FeSb2Te has a band gap of 0.27 eV.

What is the band gap of CsCdTmTe3? It is about 2.01 eV.

In2Mo6Te6 is metallic, so its band gap is 0 eV.

MgTe (Eg = 3.5 eV) is a wide-gap material.

It takes about 0.33 eV to lift an electron across the band gap of Te.

For Ba2YInTe5, Eg = 1.36 eV.

GaSe0.7Te0.3 is characterized by a band gap of 1.79 eV.

CdTe has a wider band gap (1.48 eV) than CuTe2I (1.2 eV).

Take the band gap of KAgTeS3 to be approximately 2.4 eV.